| Material | E_g (eV) |
|---|---|
| BiFeWO6 | 2.35 |
| SrFe4Sb12 | 0 |
| BaFe2Se3 | 0.25 |
| Ta7Fe3B8 | 0 |
| EuCu3Fe4O12 | 0.12 |
| Fe5Si3 | 0 |